The band gap is 0.12 eV for V6O13, 3.4 eV for Nb2O5, 1.31 eV for MnV2O6 and 3.35 eV for Ba0.4Sr0.6Nb2O6.